Laboratory data

Sn (I41/amd, McMillan) | measured | electron–phonon coupling constant 0.6
Mg4Pd7As6 (Im-3m, polycrystal, McMillan) | measured | electron–phonon coupling constant 0.72
HfNbTa (Im-3m, McMillan) | measured | electron–phonon coupling constant 0.868
Ba5In4Bi5 (P4nc, tetragonal, noncentrosymmetric, McMillan) | measured | electron–phonon coupling constant 0.8
ScAu2Al (Fm-3m, McMillan) | measured | electron–phonon coupling constant 0.77
ZrRuP (P-62m, McMillan) | measured | electron–phonon coupling constant 0.79
C2CoTh (Amm2, by McMillan's formula from the critical temperature) | measured | electron–phonon coupling constant 0.49
YbBi2 (Cmcm, McMillan) | measured | electron–phonon coupling constant 0.5